Sn₃PO₅F has a 3.62 eV band gap.

The valence and conduction bands of Cd₂NF are separated by about 2.48 eV.

Going from SnI₂(O₃F)₂ to ZnF₂, the band gap rises from 4.08 eV to 7.0 eV.

Another example is K₃WO₃F₃, with a band gap of 4.3 eV.

It takes approximately 2.2 eV to lift an electron across the band gap of AgF₂.

It takes around 2.53 eV to lift an electron across the band gap of LaFS0.81Se0.19.

Take the band gap of K₂SiF₆ to be 9.6 eV.

The accepted value for the band gap of LaFS0.51Se0.49 is 2.35 eV.

The band gap in BaCuTeF amounts to about 2.3 eV.